Some typical values of the forbidden gap are 0.7 eV for SnO, 3.97 eV for Sr0.98Ba0.02SnO3, 1.08 eV for SnS, 1.4 eV for CuAgZnSnS4, 1.8 eV for K2Ag2SnSe4, 3.9 eV for SnCl2, 2.07 eV for Na3CuSnSe4, 3.1 eV for BaSnO3, 1.07 eV for SnZrSe3 and 2.05 eV for SrCdSnS4.